CdAs2 (I4122, in the basal plane) | measured | electron mass 0.58 m_e
Pb0.987Eu0.013Te (Fm-3m, longitudinal, 4.2 K) | measured | electron mass 0.25 m_e
In3GaAs4 (F-43m, 30 nm, 4.2 K) | measured | electron mass 0.039 m_e
Ga2O3 (R-3c, film, alpha (corundum, rhombohedral), along c) | measured | electron mass 0.316 m_e
CoSb2.996Te0.004 (Im-3, 295 K) | measured | electron mass 1.65 m_e
Bi2O2Se (I4/mmm, along c) | measured | electron mass 0.37 m_e
InSb (F-43m) | measured | electron mass 0.014 m_e
GeAs (C2/m, heavy holes, 120 K) | measured | electron mass 0.55 m_e
InSb (F-43m, film, zinc blende, 4 K) | measured | electron mass 0.0149 m_e
Bi2Te3 (R-3m, rhombohedral tetradymite, in the basal plane) | measured | electron mass 0.06 m_e
Cd1.15In1.7Sn0.15O4 (Fd-3m) | measured | electron mass 0.25 m_e
Mg2Ge (Fm-3m) | measured | electron mass 0.18 m_e